Ti4Ir2O is metallic, so its forbidden gap is 0 eV.

With a forbidden gap of about 0.25 eV, Pr2Ru2O7 is a narrow-gap material.